NaH3(SeO3)2 has a band gap of approximately 4.95 eV. Take the band gap of NaB3P2S10 to be around 3.42 eV.